ScV0.3P0.7O4
Gap: 3.94 eV

V3N
Gap: 0 eV